SrCo2Al9 has no band gap: it is a metal.

TaIrSn is a semiconductor with a band gap of around 2.4 eV.

Take the band gap of BaSnS2 to be 2.4 eV.

Sn1.03Te's band gap is about 0.21 eV.